Reported measurements

Researchers measured PrFe0.5Ru0.5AsO (P4/nmm, tetragonal ZrCuSiAs type, 300 K) and found that its unit cell is a = 4.03 Å, c = 8.48 Å.

When C5H9ON5I5Cl (P-1, 293 K) is measured, the unit cell is 16.9 Å³ per atom.

Researchers measured C14H14Cl2N2O4Pt (C2/c, 150 K) and found that its unit cell is a = 13.06 Å, b = 8.2 Å, c = 15.31 Å.

Researchers measured CsLu7Se11 (Cmce, 293 K) and found that its unit cell is a = 15.85 Å, b = 13.86 Å, c = 19.51 Å, 28.2 Å³ per atom.

Researchers measured Rb4GeP4S12 (C2/c, 293 K) and found that its unit cell is 27.3 Å³ per atom.

Researchers measured CeTaO4 (P21/c) and found that its unit cell is 13.4 Å³ per atom.

Researchers measured CuCr2Se4 (Fd-3m) and found that its unit cell is a = 10.33 Å.

Researchers measured PH9PtC3Cl2 (P21/c, 293 K) and found that its unit cell is 12.5 Å³ per atom.